Reported measurements

By experiment, one obtains for CaAlSiO4F (C2/c) a unit cell of b = 8.501 Å.
By experiment, one obtains for SbH12C2N6F5 (C2/m, 295 K) a unit cell of 10.76 Å³ per atom.
Measurements on Mn3BO5 (Pbam) yield a unit cell of a = 9.26 Å, b = 12.415 Å, c = 3.05 Å, 9.74 Å³ per atom.
Measurements on RuB2 (Pmmn, powder) yield a unit cell of b = 4.645 Å.
Measurements on C16H10HgN4S4 (C2, 105 K) yield a unit cell of a = 23.066 Å, b = 5.003 Å, c = 8.022 Å.
By experiment, one obtains for BaB2Rh2 (I4/mmm) a unit cell of a = 3.915 Å, c = 11.25 Å, 17.24 Å³ per atom.
Measurements on CaAsH5O6 (Cc) yield a unit cell of 10.11 Å³ per atom.
Measurements on Li11P3S (Fm-3m, disordered anti-fluorite solid solution, 296 K) yield a unit cell of a = 5.98 Å.
By experiment, one obtains for PtSn1.2Sb1.8 (Im-3) a unit cell of a = 9.39 Å.
Measurements on Hf3Al0.5Si1.5 (P4/mbm) yield a unit cell of a = 7.072 Å, c = 3.636 Å.
By experiment, one obtains for C18H12N2O2 (P-1, 293 K) a unit cell of a = 3.817 Å, b = 6.516 Å, c = 13.531 Å.
Measurements on TiMn0.92Ir2.08B2 (P-62m) yield a unit cell of a = 8.61 Å, c = 3.188 Å.
Measurements on VBO3 (R-3c) yield a unit cell of a = 4.573 Å, c = 14.32 Å, 8.64 Å³ per atom.
Measurements on CrHO2 (R3m) yield a unit cell of a = 2.985 Å, c = 13.48 Å, 8.67 Å³ per atom.
Measurements on C14H15Cl2N3O2 (P1, 199 K) yield a unit cell of 10.29 Å³ per atom.
Measurements on Bi0.88Sm0.12Fe0.94Mn0.06O3 (R3c, rhombohedral perovskite, hexagonal setting, 300 K) yield a unit cell of a = 5.564 Å, c = 13.777 Å.
By experiment, one obtains for La0.9975Eu0.0025GaO3 (Pnma, 298 K) a unit cell of a = 5.49 Å, b = 7.775 Å, c = 5.522 Å.
Measurements on Eu2CdP2 (Cmc21, 200 K) yield a unit cell of c = 7.359 Å.
By experiment, one obtains for Zn2.5Co0.5V2O8 (Cmce, 295 K) a unit cell of a = 6.098 Å, b = 11.521 Å, c = 8.3 Å.
Measurements on Pt3In7 (Im-3m, 295 K) yield a unit cell of a = 9.432 Å.
By experiment, one obtains for Si3N3.71O0.22 (Fd-3m) a unit cell of a = 7.737 Å.
By experiment, one obtains for SrAl2O4 (P21, powder, 298 K) a unit cell of a = 8.444 Å, b = 8.822 Å, c = 5.16 Å.
Measurements on Ti0.951Ga0.049 (P63/mmc) yield a unit cell of a = 2.94 Å, c = 4.686 Å.
By experiment, one obtains for Fe2O3 (R-3c) a unit cell of a = 5.038 Å, c = 13.772 Å, 10.09 Å³ per atom.
By experiment, one obtains for Fe0.5Zn0.5O (Fm-3m) a unit cell of a = 4.303 Å.
By experiment, one obtains for CuH5C5O6 (P21/c, 298 K) a unit cell of 10.19 Å³ per atom.
By experiment, one obtains for K2PtAs2 (Cmcm) a unit cell of a = 6.465 Å.
Measurements on La2Zr1.6Ce0.4O7 (Fd-3m, 99.4% dense) yield a unit cell of a = 10.843 Å.
By experiment, one obtains for La21Mn8Sn7C12 (Fm-3m, 295 K) a unit cell of a = 16.744 Å, 24.45 Å³ per atom.
By experiment, one obtains for CaSiSnO5 (C2/c) a unit cell of 12.16 Å³ per atom.
By experiment, one obtains for Na3YBr6 (P21/c, powder, monoclinic, P21/c setting) a unit cell of a = 7.17 Å, b = 7.67 Å, c = 12.84 Å.
By experiment, one obtains for Ho2Si2O7 (P-1) a unit cell of 11.91 Å³ per atom.